Table 9. Band gap of some solids
Material	Eg (eV)
SrLaCuS3	1.86
SnTaS2	0